Li4WO5 has a 4.0 eV gap. With a gap of 0.7 eV, Li3Bi is a semiconductor.